Cu2GeS2.4Se0.6
Bandgap: 1.57 eV

CuAlBr₄
Bandgap: 4.39 eV

RbCuTeS₃
Bandgap: 1.95 eV

EuCu₂SnSe₄
Bandgap: 1.55 eV

CuNb₃O₈
Bandgap: 1.3 eV

CuGaS₂
Bandgap: 2.43 eV

Cu₂BaSnSe₃S
Bandgap: 1.55 eV

LaCu₅
Bandgap: 0 eV

CuGaTe₂
Bandgap: 1.23 eV

CuGa₃Se₅
Bandgap: 1.82 eV